Experimental results

According to lab measurements, KCl (Fm-3m, Hall, 300 K) has an electron mobility of 9 cm²/(V s).
In the laboratory, In0.82Ga0.18As (F-43m, Hall, 300 K) shows an electron mobility of 11000 cm²/(V s).
In the laboratory, HgTe0.1Se0.9 (F-43m, Hall, 293 K) shows an electron mobility of 12000 cm²/(V s).
According to lab measurements, TiO2 (I41/amd, Hall, 295 K) has an electron mobility of 17 cm²/(V s).
According to lab measurements, CdSe (P63mc, 300 K) has an electron mobility of 660 cm²/(V s).
In the laboratory, Cr0.015Pb0.985Te0.75Se0.25 (Fm-3m, 3.9e+18 carriers per cm³, Hall, 295 K) shows an electron mobility of 1120 cm²/(V s).
According to lab measurements, CdO (Fm-3m, polycrystal, 98.7% dense, 4.1e+19 carriers per cm³, Hall, 295 K) has an electron mobility of 125 cm²/(V s).
According to lab measurements, AgIn5Se8 (P-42m, polycrystal, 98% dense, 1.8e+16 carriers per cm³, Hall, 295 K) has an electron mobility of 498 cm²/(V s).
According to lab measurements, InAs0.1P0.9 (F-43m, 1.8e+16 carriers per cm³, Hall, 300 K) has an electron mobility of 2724 cm²/(V s).
According to lab measurements, FeSi2 (Cmce, polycrystal, 2.3e+16 carriers per cm³, 295 K) has an electron mobility of 37 cm²/(V s).
In the laboratory, AlAs (F-43m, Hall, 295 K) shows an electron mobility of 294 cm²/(V s).
According to lab measurements, Al0.6Ga0.4N (P63mc, 120 nm, 3.1e+19 carriers per cm³, Hall, 295 K) has an electron mobility of 27 cm²/(V s).